compound	value (measured) [mJ/m^2]
GaAs (F-43m): (111) stacking fault, quoted for comparison with ZnS	45